The accepted value for the bandgap of LiAg₃(RuO₃)₂ is 0.1 eV. How wide is the bandgap in Ba2MnO2Ag1.86Se2? It's about 1.18 eV. LaAgSb₂ is a metal, with no bandgap. Cu0.8Ag0.2In5S8 has a bandgap of approximately 1.34 eV. The conduction band of Ag₂SnTe₃ lies approximately 0.08 eV above its valence band. For AgLu, the bandgap is zero. Cs₂AgBr₂I has a bandgap of 3.53 eV. Ag₇PbP₃S₁₂ has a 2.09 eV bandgap. AgTlTe₂ is a semiconductor. Its bandgap is around 0.6 eV. Ag₈SiSe₆ is a semiconductor whose bandgap is around 0.97 eV.